Ge₁₀Ir₄Lu₅
Energy gap: 0 eV

ZnLu₂S₄
Energy gap: 3.7 eV

LuPd₃
Energy gap: 0 eV

Mg₃P₂
Energy gap: 1.6 eV